Values from experiment

LaNbO4 (C2/c): Bulk modulus describing the fall of cell volume under hydrostatic pressure from 0 to 3.26 GPa (Birch-Murnaghan fit with K' fixed at 4) by measurement -> value 0.111 TPa